HfZn2 is a metal, with no bandgap. For HfS1.36Se0.64, Eg = 1.66 eV. The accepted value for the bandgap of Hf3N4 is around 1.8 eV. It takes 0.22 eV to lift an electron across the bandgap of Hf3Co(CuS4)2. LaHfO2N is characterized by a bandgap of around 3.35 eV. HfSe3 has a bandgap of about 1.02 eV. HfRh has a bandgap of 0 eV. It is a metal. BaHf0.64Zr0.36S3 has a bandgap of 1.96 eV. HfV2Ga4 has a bandgap of 0 eV. It is a metal. What is the bandgap of Li2HfTeO6? It is 3.98 eV.